Reported measurements

According to lab measurements, NiBi3 (Pnma, 298.15 K) has a formation enthalpy of -8.001 kJ/mol.
According to lab measurements, Ta5Si3 (I4/mcm, powder) has a formation enthalpy of -419.2 kJ/mol.
In the laboratory, Li2Se (Fm-3m) shows a formation enthalpy of -425.8 kJ/mol.
In the laboratory, AuSn2 (Pbca) shows a formation enthalpy of -42.61 kJ/mol.
In the laboratory, CrSb (P63/mmc, powder, 298 K) shows a formation enthalpy of -5.999 kJ/mol.
According to lab measurements, Mg2Ni (P6222, by calorimetry) has a formation enthalpy of -39.7 kJ/mol.
According to lab measurements, Ca5Si3 (I4/mcm, give or take 0.036, at 298 K, from vapour pressures by Knudsen effusion) has a formation enthalpy of -442 kJ/mol.
According to lab measurements, MgSb2O6 (P42/mnm, powder, bystromite (tetragonal), 298.15 K) has a formation enthalpy of -1743 kJ/mol.
According to lab measurements, MgI2 (P-3m1) has a formation enthalpy of -364.1 kJ/mol.
According to lab measurements, BaSi2 (Pnma, powder) has a formation enthalpy of -140 kJ/mol.
According to lab measurements, ZrSiO4 (I41/amd, powder, 298 K) has a formation enthalpy of -2035 kJ/mol.
According to lab measurements, MnSO4 (Cmcm, powder, 298.15 K) has a formation enthalpy of -1066 kJ/mol.